Energy gap
- RhV₃: 0 eV
- rhodium(III) iodide (RhI₃): 1.2 eV
- URhGa: 0 eV
- Rh₃Te₄: 0 eV
- LaRhSb: 0 eV
- CuRhO₂: 1.9 eV
- URhIn₅: 0 eV
- Rh₃Bi₁₄: 0 eV
- ytterbium rhodium silicide (YbRh₂Si₂): 0 eV
- URh₂Ge₂: 0 eV